The conduction band of CaSnN2 lies around 2.3 eV above its valence band. SrCdSnSe4 has a band gap of around 1.54 eV. For SrZnSnS4, the band gap is around 2.83 eV. The band gap of Ni2SnU2 is 0 eV, as it is metallic. The valence and conduction bands of Ba2SnS5 are separated by 2.38 eV. KSnAsS5 possesses a band gap of around 2.11 eV.